Table 2. Band gap of some solids
Material	$E_g$ (eV)
Au5Sn	0
NaSnP	0.95
PbSnS2	1.05
Cs2SnBr4.25Cl1.75	3.33
Nb6Sn5	0
CsSnCl0.3Br2.7	1.87